Yttrium orthophosphate possesses an energy gap of approximately 8.1 eV.

YTaN2O is a semiconductor with an energy gap of around 2.1 eV.